ZnSiP2 is a semiconductor. Its band gap is 2.1 eV.

CaMgZnN2 (E_g = 2.45 eV) is a semiconductor.

ZnGeN2 has a band gap of about 3.3 eV.

SrZn2P2's band gap is 1.7 eV.

For ZnAl2S4, E_g = 3.42 eV.

How wide is the band gap in CsZn0.25W1.75O6? It's about 3.5 eV.